Ca2ZnN2 and zinc germanium dinitride have forbidden gaps of 1.6 and 3.3 eV, respectively. What is the forbidden gap of Li0.5Zn0.5Ge1.5Ga0.5N3? It is 3.27 eV. C7H8N2O2 has a 2.49 eV forbidden gap. The forbidden gap of (NH4)2PtI6 (1.36 eV) is narrower than that of Sr(ZnN)2 (1.6 eV). Mn2As4H32S16N8 has a 2.31 eV forbidden gap. The conduction band of CH4N2O lies 6.18 eV above its valence band. Aluminum nitride is characterized by a forbidden gap of about 6.2 eV. Mn3As2H26S8N10 exhibits a forbidden gap of 2.46 eV.